Tl2Mo6Se6
Bandgap: 0 eV

PbMo6Se8
Bandgap: 0 eV

Ni2Mo3O8
Bandgap: 1.7 eV

MoC0.5
Bandgap: 0 eV

CdMo6S8
Bandgap: 0 eV

MoRh2
Bandgap: 0 eV

Mo0.5Ru0.5
Bandgap: 0 eV

DyMo6Se8
Bandgap: 0 eV

Bi2O2NCN
Bandgap: 1.8 eV

MgSnN2
Bandgap: 2.3 eV